Going from Cs₃Sb₂Br₉ to ScBr₃, the band gap rises from 2.36 eV to 3.5 eV.

With a band gap of about 4.39 eV, CuAlBr₄ is a wide-gap material.

BiTeI's band gap is 0.38 eV.